Cu2CdGeS2.4Se1.6 is a semiconductor. Its band gap is around 1.75 eV.

Cu(OH)Cl possesses a band gap of 2.4 eV.

The band gap of YbCu2Si2 is 0 eV, as it is metallic.

The band gap in CsCe2CuSe4 amounts to 1.55 eV.